Table 1. Energy gap of some solids
Material	$E_g$ (eV)
LuH2	0
LuI3	4.2
Lu2SiO5	6.6
K2Mg0.5Zn2.5Se4	3.06
MgEr2S4	2.38
Eu(MgBi)2	0.3
Mg0.457Mn0.543SiN2	3.6
Cs2MgSn3Se8	1.92
Ca0.999Eu0.001MgSi2O6	7.9
MgTa2O6	4.28